CeVO₄'s bandgap is 1.8 eV.

Take the bandgap of Sr₂ZnCu₂(SeO)₂ to be approximately 2.16 eV.

Ga₂O₃ (β) is known to have a bandgap of 4.85 eV.

Pb₂VO₂(SeO₃)₂Cl has a 2.41 eV bandgap.

Sr₃SiO (E_g = 0.84 eV) is a semiconductor.

How wide is the bandgap in CuTa₂O₆? It's approximately 2.4 eV.